Another example is BaAlBO₃F₂, with a band gap of 7.52 eV.

Consider YSeBO₂, which has a band gap of around 3.45 eV.

GdRh₃B is a metal, with no band gap.

How wide is the band gap in boron carbide? It's 2.09 eV.